The band gap in CaFe₂O₄ amounts to about 1.9 eV.

AgAl0.2Ga0.8O2 has a 2.31 eV band gap.

The band gap of Sr₂Nb₂O₇ (3.9 eV) is narrower than that of Mg₃Al₂Si₃O₁₂ (8.7 eV).

Take the band gap of Ca₂Os₂O₇ to be approximately 0.24 eV.

BaNbO₂N has a 1.7 eV band gap.